formula, source, melting point [K]
AsF3 (Pna21), lab-measured, 267
"MnCuAs (Pnma, polycrystal)", lab-measured, 1220
BaTiO3 (P63/mmc), lab-measured, 1890
CsI (Pm-3m), lab-measured, 905
TlBr (Pm-3m), lab-measured, 733
"Ag8SiS6 (F-43m, polycrystal)", lab-measured, 1230
CeNi5 (P6/mmm), lab-measured, 1580
Cu2SiS3 (Cmc21), lab-measured, 1200
AlSb (F-43m), lab-measured, 1340
NaBi(WO4)2 (I41/a), lab-measured, 1210
H3NaO2 (Pbca), lab-measured, 338
GeO2 (P3221), lab-measured, 1390
C9H5F3MoO3 (P1), lab-measured, 426
AgBr (Fm-3m), lab-measured, 701
TiSi2 (Fddd), lab-measured, 1750
V0.85Ta0.15 (Im-3m), lab-measured, 2100
SO2 (Aea2), lab-measured, 198
CaB6 (Pm-3m), lab-measured, 2510
HgI2 (P21), lab-measured, 532
"HfV2 (Fd-3m, polycrystal)", lab-measured, 1820
Sr2Mg(BO3)2 (C2/m), lab-measured, 1540
NdBi (Fm-3m), lab-measured, 2050
BaP3 (C2/m), lab-measured, 1110
"SrSi2 (P4132, polycrystal)", lab-measured, 1400